PrCu₂Si₂ has no band gap: it is a metal.

The band gap of CuGa0.25In0.75Se2 is 1.13 eV.

Cs₃Cu₂I₅ is a wide-gap material whose band gap is approximately 3.8 eV.

Cu₆Ge₆O₂₄H₁₂ exhibits a band gap of approximately 3.76 eV.

It takes 3.52 eV to lift an electron across the band gap of Cu₆Si₆O₁₈.

KCuLa₂S₆ exhibits a band gap of 2.4 eV.